For Cu(OH)Cl, $E_g$ = 2.4 eV.

Mg₃Al₂Si₃O₁₂ has a wider gap (8.7 eV) than ZnTa₂O₆ (4.36 eV).

$E_g$(Bi₁₂O₁₅Cl₆) = 2.54 eV.

RbVO₃ is known to have a gap of about 3.1 eV.

The valence and conduction bands of Y₂SiO₅ are separated by approximately 6.69 eV.

For Ba₂Cd(BO₂)₆, $E_g$ = 4.59 eV.

The gap in CsCa₂Nb₃O₁₀ amounts to approximately 3.65 eV.

BaLa₂Ti₃O₁₀ is a wide-gap material with a gap of 3.33 eV.

SnO is a semiconductor whose gap is 0.7 eV.